Reported measurements

By experiment, one obtains for Ba5Re3BrO15 (P63cm) a unit cell of a = 10.967 Å, c = 7.79 Å, 16.90 Å³ per atom.
By experiment, one obtains for Si6Ni3Au (R-3m) a unit cell of a = 3.769 Å, c = 33.87 Å.
Measurements on Fe2O3 (C2/c, 293 K) yield a unit cell of 10.07 Å³ per atom.
Measurements on TiNiSn (F-43m, powder) yield a unit cell of a = 5.939 Å.
By experiment, one obtains for BaSm2ZnO5 (Pnma) a unit cell of a = 12.592 Å, b = 5.815 Å, c = 7.207 Å, 14.66 Å³ per atom.
By experiment, one obtains for Ca3SnN (Pm-3m, powder) a unit cell of a = 4.946 Å.
By experiment, one obtains for MnFe2O4 (Fd-3m) a unit cell of a = 8.498 Å, 10.96 Å³ per atom.
Measurements on C6H6ON2S2 (P21, 203 K) yield a unit cell of 11.79 Å³ per atom.